Table 6. Band gap of some solids
Material	$E_g$ (eV)
Ge₃₈Sb₈I₈	1.16
Ba0.999Eu0.001ClI	6.26
Pb0.1Cd0.9I2	2.96
Rb₂Au₂I₆	1.11